Measured properties

SrCdPt (Pnma, 298 K) | experimental | unit cell a = 7.575 Å, b = 4.477 Å, c = 8.638 Å, 24.41 Å³ per atom
Yb3Sn5 (Cmcm, 293 K) | experimental | unit cell a = 10.193 Å, b = 8.168 Å, c = 10.375 Å, 26.99 Å³ per atom
Al6Fe (Cmcm) | experimental | unit cell a = 7.437 Å
MoAl12 (Im-3, powder) | experimental | unit cell a = 7.573 Å
YbH9C5N2O8 (C2221, 296 K) | experimental | unit cell a = 6.629 Å, b = 18.255 Å, c = 8.398 Å, 10.16 Å³ per atom
Ta3Se12I (P-421c, 100 K) | experimental | unit cell a = 9.436 Å, c = 19.046 Å
C9H10O2 (P-1, 293 K) | experimental | unit cell 9.08 Å³ per atom
VAgO3 (C2/c) | experimental | unit cell 14.08 Å³ per atom
Dy2O3 (Ia-3, powder) | experimental | unit cell a = 10.665 Å
Zr3Al2 (P42/mnm) | experimental | unit cell a = 7.632 Å, c = 6.997 Å
Cu8SiSe6 (Pmn21) | experimental | unit cell a = 7.284 Å, b = 7.218 Å, c = 10.228 Å, 17.93 Å³ per atom
CsTe2O6 (R-3m, powder, 298 K) | experimental | unit cell a = 7.279 Å, c = 18.3 Å